| Crystal | Bandgap (eV) |
|---|---|
| Cu3TaSe4 | 2.35 |
| AgBiSe2 | 0.6 |
| La3Se4Cl | 1.75 |
| Cs2HgSn3Se8 | 1.96 |
| UAsSe | 0 |
| Pb3Se2Br2 | 1.48 |
| RbSmGeSe4 | 2.2 |
| LiGaSe2 | 3.57 |
| KCeSe4 | 1.59 |
| HgCr2Se4 | 0.84 |